Eg(Ba₃S(GeOS₃)) = 3.63 eV. GeNb₂ is metallic, so its band gap is 0 eV. Cu2GeS2.4Se0.6 and Cu₂BaGeSe₄ have band gaps of 1.57 and 1.88 eV, respectively. Take the band gap of Ba₃GeS₅ to be 3.0 eV. The band gap in CoGeTe amounts to 0.6 eV. How wide is the band gap in KLaGeS₄? It's 3.4 eV. The band gap of BaGe₂ is around 1.0 eV. MnCu₂GeSe₄ possesses a band gap of 1.48 eV. Ge₇Ir₃ is a metal, with no band gap.